Eu₂CuO₄
Band gap: 1.7 eV

EuIr₄In₂Ge₄
Band gap: 0.26 eV

K₂EuGeSe₅
Band gap: 1.84 eV

Eu(ZnAs)₂
Band gap: 1.12 eV